Measured properties

| composition | value [Zn atoms per formula unit], experimental |
|---|---|
| InAgSe2 (I-42d, powder): Upper bound on the solubility of Zn replacing Ag in AgInSe2, as x in Ag(1-x)Zn(x)InSe2 annealed at 773 K: x = 0.025 and 0.05 are single-phase chalcopyrite, and a minor Zn0.4In2Se3.4 phase appears at x = 0.1 | 0.1 |